Consider Lu0.5Sc0.5FeO3, which has an energy gap of 1.75 eV. The energy gap in ScCuCa0.01O2 amounts to 3.91 eV.